PbBr₂ possesses a bandgap of around 4.23 eV. Cs₃Bi₂Br₉ has a 2.54 eV bandgap. CsBr has a 7.3 eV bandgap. It takes about 2.45 eV to lift an electron across the bandgap of AgBr0.75I0.25. Another example is Cs2SnCl2.97Br3.03, with a bandgap of 3.59 eV. For Hg₃AsSe₄Br, E_g = 2.1 eV. The conduction band of InSb₂Se₄Br lies 1.35 eV above its valence band. The bandgap in CuTeBr amounts to about 1.4 eV. Cs2SnCl2.68Br3.32 has a bandgap of about 3.55 eV. Take the bandgap of Rb2SnBr5.5I0.5 to be 2.29 eV.